Table 5. Band-gap energy of some solids
Material	Eg (eV)
NdVO4 (zircon)	3.72
Ba8Al2IrO14	0.7